Lu0.5Yb0.5VO4 is known to have an energy gap of 3.66 eV. It takes about 3.25 eV to lift an electron across the energy gap of Bi₁₂GeO₂₀. Consider B₂O₃, which has an energy gap of about 9.0 eV. It takes 1.0 eV to lift an electron across the energy gap of PrMnO₃. The energy gap of Eu₄O₄Se₃ is 1.26 eV. AgRhO₂ (E_g = 1.7 eV) is a semiconductor. It takes around 2.8 eV to lift an electron across the energy gap of Ba3Sc1.5In0.5O5Cu2S2. The energy gap in CrTaO₄ amounts to around 2.82 eV. The valence and conduction bands of WO₃ are separated by 2.7 eV. For CeNiAsO, the energy gap is zero.